Task: give the experimental result for PrH12N3O15 (P-1, 100 K).
Answer: unit cell 10.11 Å³ per atom

Task: give the experimental result for LaFeSi (P4/nmm, powder, tetragonal layered 111-type).
Answer: unit cell a = 4.11 Å, c = 7.16 Å

Q: What unit cell has been measured for Ti2.13Ni2Sn0.87 (P42/mnm, 295 K)?
A: a = 6.811 Å, c = 6.402 Å.

Q: What unit cell has been measured for Si0.9987Al0.0013O2 (C2/c)?
A: a = 7.144 Å, b = 12.396 Å, c = 7.186 Å.